Band gap
- AgIO3: 3.4 eV
- AgAlP2Se6: 2.42 eV
- AgBiSeO: 0.95 eV
- AgGaGeS4: 2.8 eV
- AgF: 2.8 eV
- AgBiI4: 1.72 eV
- Li0.5Ag0.5GaSe2: 2.2 eV
- Ag2ZnGeS4: 2.5 eV
- Ag2GeS3: 1.98 eV
- KAgPSe3: 2.39 eV